Al2Ru possesses a band gap of about 0.3 eV. Ru2UZn20 has no band gap: it is a metal.